The accepted value for the forbidden gap of Zn0.92Cd0.08Se is 2.61 eV. Eu(CdSb)₂ has a 0.52 eV forbidden gap. The valence and conduction bands of CdTl₂SnSe₄ are separated by 1.39 eV. The valence and conduction bands of ZnCd₂Se₃ are separated by 1.99 eV.